Another example is K2Mg0.5Zn2.5Se4, with a bandgap of 3.06 eV.

The bandgap of Cs2ZnGe3S8 is approximately 3.32 eV.

For ZnIn2Se4, the bandgap is approximately 1.82 eV.

Another example is Cd0.9766Zn0.0234Te, with a bandgap of 1.51 eV.